The conduction band of Cs₂LiVO₄ lies 3.7 eV above its valence band. The bandgap of CsZnPrTe₃ is approximately 2.12 eV. Cs₂AgTlCl₆ is a semiconductor whose bandgap is around 1.96 eV. What is the bandgap of Cs₂InP₂S₇? It is 3.24 eV. Cs₂BiAgBr₆ is a semiconductor whose bandgap is 2.19 eV. Take the bandgap of CsSnI₂Br to be about 1.4 eV. Going from Cs₂Ag₂SnS₄ to CsTaWO₆, the bandgap rises from 2.72 eV to 3.5 eV. $E_g$(CsSbS₆) = 2.25 eV. Cs₂NaScI₆'s bandgap is about 3.1 eV.